The accepted value for the band gap of SnS1.88Se0.12 is about 2.01 eV.

For CsSnCl0.3Br2.7, the band gap is approximately 1.87 eV.

Consider Tl2Sn(AsS3)2, which has a band gap of 1.68 eV.

The band gap of SnSe0.87S0.1I0.03 is approximately 0.93 eV.

The accepted value for the band gap of SrHgSnS4 is 2.72 eV.

For SrCdSnS4, the band gap is approximately 2.05 eV.